Some typical values of the band gap are 3.12 eV for Ag2ZrF2(SeO3)2, 1.07 eV for LaOMnAs, 7.78 eV for LiB3O5, 3.25 eV for TeO3, 5.3 eV for Ho2O3 and 4.35 eV for LaNbO4.